Thallium tetrathiophosphate (Tl3PS4) is known to have a band gap of 2.2 eV.

The band gap in praseodymium ruthenate amounts to approximately 0.25 eV.